E_g(Mn(SbO2)2) = 2.65 eV.

How wide is the band gap in K2SbF2Cl3? It's 4.01 eV.